{"formula": "Si3N4 (P31c, load 3 N)", "source": "measured", "Vickers hardness [GPa]": 31}
{"formula": "W2C (P-31m)", "source": "measured", "Vickers hardness [GPa]": 17.1}
{"formula": "Ti (P63/mmc, polycrystal, load 4.9 N)", "source": "measured", "Vickers hardness [GPa]": 1.51}
{"formula": "B3Os2 (P63/mmc)", "source": "measured", "Vickers hardness [GPa]": 14.7}
{"formula": "NiAs (P63/mmc, load 0.98 N)", "source": "measured", "Vickers hardness [GPa]": 4.12}
{"formula": "CuFe2S3 (Pnma, load 0.98 N)", "source": "measured", "Vickers hardness [GPa]": 2.03}
{"formula": "TaC0.94 (Fm-3m, 98.3% dense, load 9.81 N)", "source": "measured", "Vickers hardness [GPa]": 13.9}
{"formula": "FeAs2 (Pnnm, load 0.98 N)", "source": "measured", "Vickers hardness [GPa]": 8.42}
{"formula": "Ni (Fm-3m)", "source": "measured", "Vickers hardness [GPa]": 0.626}
{"formula": "Ta2C (P-3m1, polycrystal, load 0.49 N)", "source": "measured", "Vickers hardness [GPa]": 9.81}
{"formula": "Pb0.01Bi0.49Sb1.5Te3 (R-3m, 99.76% dense, load 49.03 N)", "source": "measured", "Vickers hardness [GPa]": 0.79}
{"formula": "Bi(SbTe2)3 (R-3m, 99.79% dense, load 49.03 N)", "source": "measured", "Vickers hardness [GPa]": 0.83}
{"formula": "In2FeS4 (Fd-3m, polycrystal, load 0.1 N)", "source": "measured", "Vickers hardness [GPa]": 3.15}
{"formula": "SrLuCuS3 (Cmcm, polycrystal)", "source": "measured", "Vickers hardness [GPa]": 2.8}
{"formula": "LiTaO3 (R3c, (0001) face, load 10 N)", "source": "measured", "Vickers hardness [GPa]": 6}
{"formula": "Pt0.965Al0.035 (Fm-3m, load 9.81 N)", "source": "measured", "Vickers hardness [GPa]": 0.706}
{"formula": "Zr2SB (P63/mmc, polycrystal, 99.03% dense, load 200 N)", "source": "measured", "Vickers hardness [GPa]": 9.86}
{"formula": "ReB2 (P63/mmc, load 0.49 N)", "source": "measured", "Vickers hardness [GPa]": 40.5}
{"formula": "GaN (P63mc, (0001) face, load 0.5 N)", "source": "measured", "Vickers hardness [GPa]": 10.2}
{"formula": "Mg2.99Y0.01Sb1.5Bi0.5 (P-3m1, 96% dense, load 9.8 N)", "source": "measured", "Vickers hardness [GPa]": 0.63}
{"formula": "VB2 (P6/mmm, load 0.29 N)", "source": "measured", "Vickers hardness [GPa]": 27.5}
{"formula": "FeS2 (Pa-3, load 0.98 N)", "source": "measured", "Vickers hardness [GPa]": 15.7}
{"formula": "Sc0.9Yb0.1BO3 (R-3c, along a)", "source": "measured", "Vickers hardness [GPa]": 7.05}
{"formula": "NaF (Fm-3m)", "source": "measured", "Vickers hardness [GPa]": 0.6}
{"formula": "TaN0.927 (P-6m2, load 9.8 N)", "source": "measured", "Vickers hardness [GPa]": 26}
{"formula": "Sc2Ir4Pd2B (Fm-3m)", "source": "measured", "Vickers hardness [GPa]": 8.44}
{"formula": "ScF3 (Pm-3m, (111) face, load 0.3 N)", "source": "measured", "Vickers hardness [GPa]": 2.58}
{"formula": "NbTiZr (Im-3m, load 294 N, 295 K)", "source": "measured", "Vickers hardness [GPa]": 2.89}
{"formula": "Ta3B4 (Immm, load 0.49 N)", "source": "measured", "Vickers hardness [GPa]": 32.9}
{"formula": "Fe3O4 (Fd-3m)", "source": "measured", "Vickers hardness [GPa]": 7.4}
{"formula": "Y2O3 (Ia-3, polycrystal)", "source": "measured", "Vickers hardness [GPa]": 10}
{"formula": "Fe2O3 (R-3c, load 0.98 N)", "source": "measured", "Vickers hardness [GPa]": 9.32}